CuLa3GeS7 is a semiconductor. Its band gap is approximately 2.57 eV. La7Ni3 is a metal, with no band gap. For La2Ni2In, the band gap is zero. Lanthanum iodide has a 3.3 eV band gap. LaNiAsO is a metallic conductor, and has no band gap. La3Ir3O11 is known to have a band gap of around 0.06 eV.